CsInTe2 has a forbidden gap of approximately 2.16 eV.

The forbidden gap of CsEuBr3 is approximately 2.9 eV.

The conduction band of CsSn0.66Ge0.34Br3 lies 1.9 eV above its valence band.

Cs5Cu3Cl6I2 is known to have a forbidden gap of 3.74 eV.

Cs2PtBr6 is a semiconductor. Its forbidden gap is about 1.88 eV.

It takes about 5.76 eV to lift an electron across the forbidden gap of CsGeB3O7.

The valence and conduction bands of CsPbBr0.3Cl2.7 are separated by approximately 2.86 eV.

For Cs2Hg3S4, the forbidden gap is 2.81 eV.

How wide is the forbidden gap in Cs3Bi2Br6.75Cl2.25? It's about 2.67 eV.

With a forbidden gap of about 1.78 eV, CsInSn2Se6 is a semiconductor.